Table 6. Band gap of some solids
Material	E_g (eV)
Na8Mn2(Ge2Se6)2	1.95
Na2Ga2GeS6	3.29
Na2MnGe2Se6	1.93
NaSb	0.82
Na2FeH4C5(N2O)3	2.45
Na2KSb	1.0
NaSnP	0.95
Na8Eu2(Ge2S6)2	2.15
Rb3Na(MoO4)2	4.84
table salt (NaCl)	8.7